Eg(BaFe2(PO4)2) = 1.5 eV. How wide is the forbidden gap in FeSb2Te? It's 0.27 eV.